CdSe0.4Te0.6's band gap is 1.4 eV. Cadmium selenochromite has a 1.3 eV band gap. The band gap is 2.2 eV in NaK3Sn3Se8, against 1.77 eV in GaSe0.32Te0.68. Ga2Se1.2Te1.8 is a semiconductor. Its band gap is approximately 1.3 eV. KHfCuSe3 is a semiconductor with a band gap of 1.3 eV.